The band gap of magnesium telluride is 3.5 eV.

Trimagnesium diantimonide is a semiconductor with a band gap of 0.82 eV.

Take the band gap of magnesium oxide to be around 7.8 eV.

Mg3Sb1.5Bi0.5 is a narrow-gap material. Its band gap is approximately 0.28 eV.

The accepted value for the band gap of tristrontium magnesium disilicate (Sr3MgSi2O8) is 5.96 eV.

Magnesium tin nitride (MgSnN2) has a 2.3 eV band gap.

Ca0.999Eu0.001MgSi2O6 possesses a band gap of 7.9 eV.

Mg2Cu is metallic, so its band gap is 0 eV.

Hg3Mg5 has a band gap of 0 eV. It is a metal.

Another example is Mg0.457Mn0.543SiN2, with a band gap of 3.6 eV.